Table 3. Band-gap energy of some solids
Material	Eg (eV)
KHfCuS3	1.7
Hf3Fe(CuS4)2	0.22